Band gap
- V₃Ge: 0 eV
- cerium(III) vanadate: 1.8 eV